The conduction band of cesium bismuth bromide (Cs₃Bi₂Br₉) lies approximately 2.54 eV above its valence band.

What is the bandgap of Ba₂TbBiO₆? It is 0.92 eV.